Experimental results

## In2O3 (Ia-3): Slope of the dipole-allowed optical absorption onset (about 3.8 eV in In2O3) with Ga cation fraction x in bixbyite (In1-xGax)2O3, for x = 0 to 0.1; positive means the onset rises with Ga
Experimental results
value: 1450 meV per unit x